Table 6. Forbidden gap of some solids
Material	E_g (eV)
La₄Ge₃S₆O₆	3.67
Sr₂Nb₂O₇	3.9